For AlOs, the band gap is zero. B2OsY is a metal, with no band gap. For AsHfOs, the band gap is zero. The conduction band of CsTe2O6 lies approximately 1.36 eV above its valence band. It takes 7.0 eV to lift an electron across the band gap of CaO. LaNbO4 is known to have a band gap of about 4.35 eV. For Ni2Mo3O8, Eg = 1.7 eV. BaIrO3 (Eg = 0.15 eV) is a narrow-gap material. AgBiO3's band gap is 0.87 eV. Ca2Ge7O16 has a band gap of around 5.5 eV.